Eg(LaScO3) = 6.0 eV. What is the bandgap of CaV2O4? It is 0.07 eV. BiOIO3 has a 3.2 eV bandgap. It takes 0.2 eV to lift an electron across the bandgap of V5O9.